Table 7. Band gap of some solids
Material	Eg (eV)
MgY6Si2S14	2.26
yttrium scandium aluminium garnet (Y3Sc2Al3O12)	6.0
diyttrium dioxide sulfide (Y2O2S)	4.7
Ru2YZn20	0